{"formula": "GdSb (Fm-3m, roughly, above the Fermi level, by inverse photoemission)", "source": "experimental", "empty 4f level [eV]": 5}